It takes around 1.9 eV to lift an electron across the band gap of NdZnAsO. Nd2Sn2O7 is characterized by a band gap of about 3.5 eV. The valence and conduction bands of NdCrO3 are separated by around 3.1 eV. Nd2S3 exhibits a band gap of around 2.65 eV. CsNdTa2O7 ($E_g$ = 4.4 eV) is a wide-gap material. Consider Nb2O5, which has a band gap of approximately 3.4 eV. LaNb3O9 is a wide-gap material. Its band gap is around 3.22 eV. The band gap in FeNbO4 amounts to about 2.05 eV. It takes 0.12 eV to lift an electron across the band gap of GaNb4Se8. Nb2CCl2 has a band gap of 0 eV. It is a metal.